Gap
- Rb2SnBr5.5I0.5: 2.29 eV
- RbPb2Cl2Br3: 3.62 eV